{"formula": "DyAl3(BO3)4 (R32, by specific heat, on a single crystal)", "source": "experimental", "Curie temperature [K]": 0.523}